{"formula": "BeS (F-43m, powder): Pressure derivative of the bulk modulus, dB/dP at zero pressure, of zinc-blende BeS at room temperature (positive: stiffens under compression), from a Birch fit to volume against pressure with B0 = 105 GPa", "source": "measured", "value [1]": 3.5}